Y₂C₂Br₂
Band gap: 0 eV

Cu₃YSe₃
Band gap: 0.88 eV

Mg₂YVO₆
Band gap: 2.9 eV

yttrium dicarbide
Band gap: 0 eV

YPtIn
Band gap: 0 eV

CsHgYSe₃
Band gap: 2.54 eV